CsNi2Se2 has a band gap of 0 eV. It is a metal.

Pb0.97Sn0.03Se is known to have a band gap of 0.24 eV.

With a band gap of 2.05 eV, GaSe is a semiconductor.

The band gap of Fe2SiSe4 (0.66 eV) is narrower than that of LaFS0.81Se0.19 (2.53 eV).

CuInSe2 is known to have a band gap of 1.02 eV.

PdSe2 has a band gap of about 0.4 eV.

Dy4Ti(SeO)4 exhibits a band gap of approximately 0.31 eV.

SrHgGeSe4's band gap is 2.42 eV.

The band gap in Sc2Se3 amounts to 2.13 eV.